SnO
Band-gap energy: 0.7 eV

PbTa₂V₂O₁₁
Band-gap energy: 2.24 eV

LaZnAsO
Band-gap energy: 1.5 eV

SrLa₂Ti₃O₁₀
Band-gap energy: 3.14 eV

SrPd₃O₄
Band-gap energy: 0.22 eV

BiFeWO₆
Band-gap energy: 2.35 eV